LaFS0.81Se0.19 exhibits a bandgap of approximately 2.53 eV. Another example is CdCr2S4, with a bandgap of about 1.6 eV. TlTaS3 has a bandgap of 0.78 eV. What is the bandgap of AgBi(PS3)2? It is 1.7 eV. Ag2BaSnS4 is known to have a bandgap of 1.88 eV. With a bandgap of 2.26 eV, MgY6Si2S14 is a semiconductor.